ZrBe13 is a metal, with no band gap. Be0.6Zn0.4O (E_g = 5.01 eV) is an insulator. OsBe2 is a metal (E_g = 0 eV). The band gap of LaBe13 is 0 eV, as it is metallic. For NbBe2, the band gap is zero. BaRh2P2 has no band gap: it is a metal.